The valence and conduction bands of RbPb2Cl5 are separated by 4.83 eV. The conduction band of Ca2BN2Cl lies about 3.99 eV above its valence band. For SmOCl, the bandgap is 4.74 eV. Cs2SnBr4.25Cl1.75 has a 3.33 eV bandgap.